TaReSi has no band gap: it is a metal. Re7B3 is a metal (Eg = 0 eV). Re2Zr is a metal (Eg = 0 eV). The band gap of V3Re is 0 eV, as it is metallic.